Measured properties

- Lu2V2O7 (Fd-3m, at 5 K, by magnetisation measurements, on a polycrystal): net moment (measured) 1.9 μB per formula unit